It takes 1.9 eV to lift an electron across the band gap of PbO (tetragonal).

It takes about 2.67 eV to lift an electron across the band gap of PbFe0.5Nb0.5O3.

BaPb₃ is a metallic conductor, and has no band gap.

The band gap of Pb0.93Sn0.07Te is about 0.16 eV.

RbPbPSe₄ has a 2.07 eV band gap.

Pb0.67La0.22TiO3 is a wide-gap material whose band gap is 3.26 eV.